Band-gap energy
- Cu6Ge6O18: 3.47 eV
- strontium oxide: 5.8 eV
- lithium indate (LiInO2): 4.0 eV
- Sr2GaNbO6: 3.8 eV